Reported measurements

composition, source, optical gap [eV]
"LuFe2O4 (R-3m, roughly, the onset of charge transfer from Fe²⁺ to Fe³⁺, at an unstated temperature, from optical transmittance, on a single crystal)", experimental, 0.5
"ZnMoO4 (P-1, roughly, as the cut-off of a 2 mm thickness, at an unstated temperature, by optical transmission, on a single crystal)", experimental, 3.96
"SbF3 (Ama2, UV-vis-NIR absorption edge)", experimental, 4.3
"Y3Ga5O12 (Ia-3d, host exciton peak, 8 K)", experimental, 5.93
"HoCrO3 (Pnma, from a Tauc plot for direct transitions, at an unstated temperature, by diffuse reflectance, on a powder)", experimental, 3.29
"MoS0.2Se1.8 (P63/mmc, 1 layer, photoluminescence peak)", experimental, 1.56
"BN (R3m, 3-layer polytype, micro-photoluminescence, 8 K)", experimental, 5.95
"Cs2TiAg2S4 (P42/mcm, at an unstated temperature, from optical measurements)", experimental, 2.44